V3Ni is metallic, so its band gap is 0 eV.

With a band gap of approximately 1.7 eV, YVO3 is a semiconductor.